Fe3C
Band gap: 0 eV

C3H7NO2S
Band gap: 4.68 eV

C24H26N2O2S2
Band gap: 2.74 eV

Ti3AlC2
Band gap: 0 eV

SiC (α)
Band gap: 3.0 eV

U2PtC2
Band gap: 0 eV